Laboratory data

composition	value (experimental) [m_e]
FeSi (P213): Effective mass of the holes introduced by replacing 5% of the Si in FeSi with Al, from the linear specific-heat term in a free-electron analysis with 8 degenerate valleys (uncertainty 1 m_e; 17 m_e if the degeneracy is ignored)	4.25